ScNiSb has a band gap of 0.38 eV. The band gap of HfNi₂Al is 0 eV, as it is metallic. What is the band gap of Pt0.5Ni0.5? It has none, as it is a metal. SrNi₅As₃ is a metal ($E_g$ = 0 eV).